Laboratory data

compound	refractive index (lab-measured)
Mn0.98Fe0.01Sn0.97Sc0.04B2O6 (R-3, at 589 nm, along c)	1.76
PbF2 (Fm-3m, at 550 nm, 293 K)	1.7722
CeBr3 (P63/m, at 532 nm)	2.17
SrLaGaO4 (I4/mmm, at 488 nm, in the basal plane)	2.0189